The conduction band of BaYSi4N7 lies 4.9 eV above its valence band. Uranium mononitride is metallic, so its bandgap is 0 eV. LaN5Si3 is a wide-gap material. Its bandgap is 4.5 eV. MnC2(SN)2 has a 4.2 eV bandgap.